| Compound | Band gap (eV) |
|---|---|
| BaCo2As2 | 0 |
| BaS | 3.8 |